Rb3Ta2AsS11
Band gap: 2.21 eV

SrCr2As2
Band gap: 0 eV